CFe₂Si₂Y₂ has a gap of 0 eV. It is a metal. ThC is metallic, so its gap is 0 eV. Consider Hg₂TeBr₃, which has a gap of 2.03 eV. The conduction band of K₂PdBr₄ lies approximately 1.82 eV above its valence band. Take the gap of RbSn₂Br₅ to be about 3.08 eV. CsCu₂Br₃ is a wide-gap material. Its gap is 3.89 eV. Re₆S₈Br₂ has a 1.7 eV gap. What is the gap of Cs2SnCl4.25Br1.75? It is approximately 3.77 eV. Cs2Sn0.5Ti0.5Br6 ($E_g$ = 1.82 eV) is a semiconductor. Take the gap of Cs2SnCl2.35Br3.65 to be around 3.4 eV.